Some typical values of the forbidden gap are 2.06 eV for Na8Sn2(Ge2S6)2, 1.27 eV for Cu2ZnSnS1.84Se2.16, 4.9 eV for Gd2Sn2O7 and 1.98 eV for Cu2ZnSn0.3Ge0.7S4.